| Compound | Energy gap (eV) |
|---|---|
| RbAuCl4 | 2.37 |
| Au0.5Pt0.5 | 0 |
| CsAu | 2.5 |
| BaAl2B2O7 | 6.19 |